PtSbS
Gap: 0 eV

Sb0.4Bi0.6SeI
Gap: 1.34 eV